Band-gap energy
- Tl₂Hg₃S₄: 2.05 eV
- PbS₃Ta: 0 eV
- Rb₆Ta₄S₂₅: 2.35 eV
- Ni₃S₂: 0 eV
- ThPS: 0 eV
- Ag₃CuS₂: 1.05 eV